formula & method & unit cell \\
\hline
C18H16Cl2N4Pd (P-1, 293 K) & experiment & 10.83 Å³ per atom \\
ZnMn2O4 (I41/amd, powder, 300 K) & experiment & a = 5.716 Å, c = 9.227 Å \\
Nb2O2F3 (C2/c) & experiment & b = 5.161 Å \\
KTmS2 (R-3m) & experiment & a = 3.976 Å \\
NdCuGe (P6/mmm) & experiment & a = 4.277 Å, c = 3.881 Å \\
CuCr1.5Ti0.5Se4 (Fd-3m, 293 K) & experiment & a = 10.401 Å \\
KHoS2 (R-3m) & experiment & a = 4.01 Å \\
La15Ni13Bi5 (P-62m, hexagonal, own structure type (hP33), 293 K) & experiment & a = 14.995 Å, c = 4.342 Å \\
BrNO3 (P212121, 190 K) & experiment & a = 4.032 Å, b = 6.849 Å, c = 12.014 Å \\
PdSe2Cl6 (C2/c) & experiment & 26.91 Å³ per atom \\
ThNi2 (P6/mmm) & experiment & a = 3.96 Å, c = 3.83 Å, 17.34 Å³ per atom \\
CaZn2Si2 (I4/mmm) & experiment & a = 4.173 Å, c = 10.576 Å \\
YVO3 (Pnma) & experiment & a = 5.593 Å \\
CeLiBi2 (P4/nmm, powder, tetragonal CeTX2 type, 10 K) & experiment & a = 4.467 Å, c = 10.883 Å \\
Tm2Ru2O7 (Fd-3m) & experiment & a = 10.096 Å \\
PaAs2 (P4/nmm) & experiment & a = 3.968 Å, c = 8.127 Å, 21.33 Å³ per atom \\